The band gap of CoCr₂O₄ is around 2.5 eV.

What is the band gap of CoBi? It has none, as it is a metal.

ZrCo₂Zn₂₀ is a metal (E_g = 0 eV).

Co0.6Zn0.4Fe2O4 is characterized by a band gap of around 1.32 eV.